DyOBr has a wider band gap (5.41 eV) than CeErS₃ (1.3 eV). MgDy₂S₄ is a semiconductor with a band gap of 2.38 eV. DyNbO₄ has a 4.93 eV band gap. Eg(Cu₃DyS₃) = 1.6 eV. Another example is Bi0.6Dy0.4VO4, with a band gap of 2.62 eV.